Cadmium tin diarsenide is a narrow-gap material whose forbidden gap is about 0.26 eV. How wide is the forbidden gap in Cd3Se3O10? It's about 4.39 eV. The forbidden gap is 1.95 eV in Cd4SiSe6, against 1.82 eV in Zn0.11Cd0.89Se. EuCdGeS4 has a wider forbidden gap (2.5 eV) than Cd0.9Zn0.1Te (1.57 eV). Consider cadmium diphosphide, which has a forbidden gap of about 2.02 eV. Cadmium indium sulfide is a semiconductor whose forbidden gap is 2.28 eV. Take the forbidden gap of Cs2CdSn3Se8 to be about 2.16 eV. For Zn0.83Cd0.17Se, E_g = 2.49 eV.